compound & method & value [relative volume change per unit Cu atomic fraction] \\
\hline
Ag (Fm-3m): Volume size factor of Cu in fcc Ag, (1/V)(dV/dx) = (3/a)(da/dx) as the Cu atomic fraction x goes to 0 (negative means the lattice contracts) & experiment & -0.2775 \\